formula, source, unit cell
PtN2 (Pa-3), lab-measured, a = 4.804 Å
KZrSnF7 (Pmna), lab-measured, "a = 8.375 Å, b = 5.939 Å, c = 12.468 Å, 15.50 Å³ per atom"
K0.9Na0.94Mg1.97Fe0.09Mn0.01Ti0.01Si3.98Al0.02O10F2 (C2/m), lab-measured, c = 10.198 Å
"C8H8O8U (P-1, 296 K)", lab-measured, 10.90 Å³ per atom
"Er2Cr2C3 (C2/m, powder, 1.7 K)", lab-measured, "a = 10.47 Å, b = 3.332 Å, c = 5.506 Å"
"H13C6SNO2 (P21/c, 150 K)", lab-measured, 9.04 Å³ per atom
"C7H3ClN2O2 (P-1, 294 K)", lab-measured, 12.91 Å³ per atom
"CuH3C3S3BrN3 (Pa-3, 293 K)", lab-measured, "a = 11.885 Å, 14.99 Å³ per atom"
"CoFeCrGe (F-43m, 295 K)", lab-measured, a = 5.77 Å
"La2MgIrO6 (P21/c, powder, 4 K)", lab-measured, "a = 5.587 Å, b = 5.631 Å"
"CeH7C2SO8 (P-1, 100 K)", lab-measured, 9.84 Å³ per atom
"C7H5ClN2O2 (P-1, 298 K)", lab-measured, 12.06 Å³ per atom